Experimental results

Measurements on Mo (Im-3m, 295 K) yield a heat capacity of 23.8 J/(mol K).

Measurements on RbBO2 (R-3c, 298.15 K) yield a heat capacity of 74.08 J/(mol K).

By experiment, one obtains for Ag2MoO4 (Fd-3m, 298.15 K) a heat capacity of 146.2 J/(mol K).

By experiment, one obtains for MnO2.01H0.02 (P42/mnm, 298.15 K) a heat capacity of 54.3 J/(mol K).

Measurements on UTi2O6 (C2/m, 298.15 K) yield a heat capacity of 179.5 J/(mol K).

Measurements on ZnSO4 (Pnma, 298.15 K) yield a heat capacity of 99.18 J/(mol K).

By experiment, one obtains for CaCO3 (R-3c, 298.15 K) a heat capacity of 83.5 J/(mol K).

Measurements on Na2U2O7 (P21/c, 298.15 K) yield a heat capacity of 227.3 J/(mol K).

Measurements on YAlO3 (Pnma, 298 K) yield a heat capacity of 91.3 J/(mol K).

By experiment, one obtains for PbSe (Fm-3m, ceramic, rock salt, 295 K) a heat capacity of 50 J/(mol K).